It takes approximately 3.6 eV to lift an electron across the band gap of Mg0.457Mn0.543SiN2. Consider tin(IV) nitride, which has a band gap of around 1.55 eV.